KAl0.33Te1.67O6 is a semiconductor with a band gap of approximately 2.05 eV. Take the band gap of KSnSb to be about 0.54 eV. KPb2C2O6F is a wide-gap material whose band gap is 3.9 eV. $E_g$(KGaGeSe4) = 2.32 eV. With a band gap of 2.3 eV, K4Ce2Ta10O30 is a semiconductor. KBiO3 is a semiconductor whose band gap is 2.04 eV. KSb is a semiconductor. Its band gap is approximately 0.9 eV. K3Cu3Th2S7 is a semiconductor. Its band gap is 2.49 eV. KZrCuS3's band gap is approximately 1.4 eV. K2SnAs2S6 is a semiconductor whose band gap is around 1.89 eV.